In4Te3 is a narrow-gap material. Its energy gap is 0.48 eV. The conduction band of Te2P2O9 lies 4.3 eV above its valence band. Mn(BiTe2)2 is a narrow-gap material with an energy gap of around 0.17 eV. The energy gap in Cs2TeI6 amounts to around 1.5 eV. Cd(InTe2)2 exhibits an energy gap of 1.15 eV. For Ba5In4Te4S7, the energy gap is about 2.13 eV. AgTe3 has no energy gap: it is a metal. CoGeTe is characterized by an energy gap of 0.6 eV. YbTe is a semiconductor with an energy gap of about 1.8 eV. Ag2GeTe3 exhibits an energy gap of about 0.25 eV.